The band gap of Ca₂CdTeO₆ is approximately 3.9 eV.

For Te₂V₂O₉, E_g = 2.0 eV.

Ce₂Te₃ exhibits a band gap of 1.2 eV.

GaTe0.6Se0.4 is a semiconductor with a band gap of about 1.78 eV.

E_g(VAl(TeO₄)₂) = 2.9 eV.

Sm₂Te₃'s band gap is around 0.7 eV.

The band gap in FeSb₂Te amounts to 0.27 eV.

The accepted value for the band gap of YCuTe₂ is 0.6 eV.

K₆CdTe₄ has a 2.51 eV band gap.

Take the band gap of AgTlTe₂ to be 0.6 eV.